Experimental results

Researchers measured La4Al5Br2 (Cmmm) and found that its unit cell is a = 16.115 Å, b = 17.206 Å, c = 4.328 Å, 27.27 Å³ per atom.
Researchers measured AgHgSI0.75Br0.25 (Pmma, 293 K) and found that its unit cell is a = 9.928 Å.
When K2MoO4 (C2/m) is measured, the unit cell is 18.21 Å³ per atom.
When LaCl3 (P63/m) is measured, the unit cell is a = 7.478 Å, c = 4.375 Å.